Consider iridium diselenide (IrSe2), which has a band gap of about 1.0 eV. Calcium iridate is a narrow-gap material with a band gap of about 0.34 eV. For Y3Ir, the band gap is zero. For Sn4Ir, the band gap is zero. Iridium diphosphide (IrP2) exhibits a band gap of about 1.1 eV. EuIr4In2Ge4 is a narrow-gap material with a band gap of approximately 0.26 eV. ThIrSi is a metal (E_g = 0 eV). Iridium diarsenide and Ir3Si5 have band gaps of 1.0 and 1.2 eV, respectively. TaIrGe's band gap is about 1.64 eV.